According to lab measurements, BiFe0.5Sc0.5O3 (Ima2, polar orthorhombic perovskite, Ima2 setting, 300 K) has a unit cell of a = 7.88 Å, b = 5.75 Å, c = 5.81 Å.

In the laboratory, CaGe0.25Si0.75O3 (P-1) shows a unit cell of a = 7.97 Å, b = 7.37 Å, c = 7.11 Å.

In the laboratory, NaV2Bi3O10 (P1) shows a unit cell of 14.9 Å³ per atom.

According to lab measurements, Na3AlTe3 (P21/c) has a unit cell of 31.5 Å³ per atom.

In the laboratory, NdTa7O19 (P-6c2) shows a unit cell of a = 6.22 Å, c = 19.94 Å.

In the laboratory, VRu (Pm-3m) shows a unit cell of a = 2.99 Å, 13.4 Å³ per atom.

In the laboratory, EuCu4P3 (P4/mmm, 293 K) shows a unit cell of a = 4.06 Å, c = 7.44 Å, 15.3 Å³ per atom.

In the laboratory, Hf0.5Zr0.5B2 (P6/mmm, 76.2% dense) shows a unit cell of a = 3.15 Å, c = 3.49 Å.

In the laboratory, Eu2AlO4F (P21/c, 298 K) shows a unit cell of 13.5 Å³ per atom.

In the laboratory, C6H6DyNO8 (P-1, 298 K) shows a unit cell of 10.2 Å³ per atom.

In the laboratory, Al4Fe2Si5O18 (Cccm, 298 K) shows a unit cell of a = 9.82 Å, b = 17.23 Å, c = 9.29 Å, 13.6 Å³ per atom.

According to lab measurements, Co (Fm-3m) has a unit cell of a = 3.55 Å, 11.2 Å³ per atom.

According to lab measurements, PbO (P4/nmm, 295 K) has a unit cell of a = 3.97 Å, c = 5.02 Å, 19.8 Å³ per atom.

According to lab measurements, Sc2SO2 (P63/mmc) has a unit cell of a = 3.52 Å, c = 12.52 Å, 13.4 Å³ per atom.

According to lab measurements, C9H11 (P-1, 100 K) has a unit cell of 8.3 Å³ per atom.

In the laboratory, KLiSe (P4/nmm, powder) shows a unit cell of a = 4.52 Å, c = 7.24 Å.